Another example is Al0.25Ga0.25In0.5P, with a bandgap of 2.25 eV.

For MnAl6, the bandgap is zero.

LuNiAl is metallic, so its bandgap is 0 eV.

CeAl3Ni2 is a metal, with no bandgap.

What is the bandgap of ZrAl? It has none, as it is a metal.

CeCuAl3 is a metallic conductor, and has no bandgap.